The band gap is 0 eV for MgB₂, 0 eV for YRh₃B, 0 eV for LuNiBC, 0 eV for ErB₄Rh₄, 0 eV for Fe₂B and 0 eV for Al(FeB)₂.